Measurements on SrFe3P3O12 (Imma) yield a unit cell of a = 10.45 Å, b = 13.43 Å, c = 6.53 Å, 12.1 Å³ per atom.